What is the band gap of KFeS2? It is 0.35 eV. The band gap in KEuSiS4 amounts to about 1.72 eV. Another example is KBi3S5, with a band gap of approximately 1.26 eV. Eg(K2Ag2Sn2S6) = 2.43 eV. K2Ag2SnSe4 possesses a band gap of 1.8 eV. KSnAs is known to have a band gap of around 0.65 eV. KNiF3 is characterized by a band gap of 6.2 eV. The valence and conduction bands of KCeSe4 are separated by about 1.59 eV. Take the band gap of KZn2BO3Br2 to be around 5.93 eV. Eg(K2Pb3C3O9F2) = 4.32 eV.